With an energy gap of 4.12 eV, SmInO3 is a wide-gap material.

With an energy gap of 1.9 eV, InS is a semiconductor.

The valence and conduction bands of Sr2InO3CuSe are separated by around 1.88 eV.

HgIn2Te4 is known to have an energy gap of around 0.86 eV.

E_g(Ga0.938In0.062As0.059Sb0.941) = 0.64 eV.

For NaInS2, the energy gap is around 2.3 eV.